Some typical values of the forbidden gap are 5.0 eV for Mg₂PN₃, 0.5 eV for Eu₃In₂P₄, 4.31 eV for Sn₃PO₄F₃ and 0.65 eV for PdP₂.